The energy gap is 0 eV for dizirconium silicide, 4.1 eV for BaSiN₂, 0 eV for PrPt₃Si and 0 eV for ThIrSi.